Experimental results

| compound | unit cell, experimental |
|---|---|
| CaMnSi (P4/nmm, powder, 300 K) | c = 7.149 Å |
| C9H6O3W (P21/m, 208 K) | 11.76 Å³ per atom |
| CaSeO4 (P21/c) | b = 7.086 Å |
| Zn3WN4 (Pmn21, powder) | a = 6.56 Å, b = 5.681 Å, c = 5.324 Å |
| SrLaCoO4 (I4/mmm, 298 K) | a = 3.805 Å, c = 12.485 Å |
| Mg4Pd7As6 (Im-3m, powder) | a = 8.257 Å |
| GaFeO3 (Pna21, ceramic, orthorhombic Pc2_1n, Pc2_1n setting, 300 K) | a = 8.74 Å, b = 9.389 Å, c = 5.08 Å |
| C14H14N12O6Zn (P-1, 291 K) | 10.24 Å³ per atom |
| Ho2Te5O13 (P-1) | 15.29 Å³ per atom |
| C4H10Zn (I41md, 100 K) | a = 9.893 Å, c = 5.3 Å |
| LiLaTiO4 (P4/nmm) | a = 3.772 Å, c = 12.083 Å, 12.28 Å³ per atom |
| HoNiC2 (Amm2, polycrystal, 295 K) | a = 3.546 Å, b = 4.5 Å, c = 6.029 Å |